| Compound | Band gap (eV) |
|---|---|
| Sr₂MnGe₂O₇ | 3.5 |
| Cu2.06Zn1.02Ge0.57Si0.41Se4 | 1.54 |
| CsTaGeS₅ | 1.99 |
| K₂EuGeSe₅ | 1.84 |